| compound | value [meV/K], measured |
|---|---|
| SrPb5Se6 (Fm-3m): temperature coefficient of the band gap, dEg/dT | 0.0902 |